| composition | band gap [eV], measured |
|---|---|
| PbBiO2I (I4/mmm, optical absorption edge) | 2.39 |
| TiO2 (I41/amd, powder, diffuse reflectance, 295 K) | 3.17 |
| Ga0.999Eu0.001N (P63mc, THz emission against excitation wavelength, 295 K) | 3.39 |
| PbTe0.65Se0.35 (Fm-3m, diffuse reflectance) | 0.3 |
| ZnO (P63mc, nanostructure, diffuse reflectance) | 3.31 |
| Ga0.6In1.4Se3 (P61, position of the exponential absorption edge (optical pseudogap), along c, 295 K) | 2.07 |
| BiOCl (P4/nmm, powder, layered tetragonal, diffuse reflectance) | 3.3 |
| ZnIn2Se3.2Te0.8 (I-42m, film, optical absorption) | 1.7 |
| Li2MnO3 (C2/m, powder, diffuse reflectance) | 2.17 |
| Se (P3121) | 1.85 |
| Pb5Sb8S17 (C2/c, powder, diffuse reflectance absorption edge) | 1.53 |
| V2Cu3O8 (P-1, film, spectroscopic ellipsometry) | 1.95 |